PbBr2 is a wide-gap material with a band gap of 4.23 eV.

The band gap in Pb2WO5 (C2/m) amounts to approximately 3.9 eV.

PbTaSe2 is a metal, with no band gap.

The band gap of Pb2V2Se2O11 is about 2.39 eV.